composition	unit cell (lab-measured)
Hg5Br2O4 (Ibam)	a = 6.08 Å, b = 11.89 Å, c = 11.76 Å, 19.32 Å³ per atom
C6H14N4O4S2 (P-1, 300 K)	a = 6.101 Å, b = 7.645 Å, c = 8.446 Å